Band gap
- Rh4Sc5Si10: 0 eV
- LaRhIn5: 0 eV